compound & method & value [%] \\
\hline
BaTiO3 (R3m, 173 K): Decrease in the rhombohedral distortion ratio (from 1.0028 to 1.0016) at -100 °C as Sn on the Ti site rises from 3 to 15 mol%; positive means less distorted & experiment & 0.12 \\
Si3N4 (P63/m, powder): Approximate measured fall in volume when beta-Si3N4 transforms to delta-Si3N4 at the room-temperature transition pressure, near 35 GPa (positive means the delta phase is denser) & experiment & 9.25 \\